With a band gap of about 1.0 eV, Cu₂ZnSnSe₄ is a semiconductor. GeS0.63Se0.37's band gap is 1.42 eV. The conduction band of CeSbSe₂O lies around 0.6 eV above its valence band. Take the band gap of CsCu₅Se₃ to be about 1.4 eV. What is the band gap of Li₂CdSnSe₄? It is approximately 2.2 eV. What is the band gap of Bi₂Pd(SeO₃)₄? It is about 2.06 eV. The valence and conduction bands of AgFeSe₂ are separated by about 0.23 eV. Take the band gap of Cu2.95SbSe4 to be about 0.29 eV. $E_g$(BaGa₂GeSe₆) = 2.22 eV. What is the band gap of PbSeO₃? It is 3.17 eV.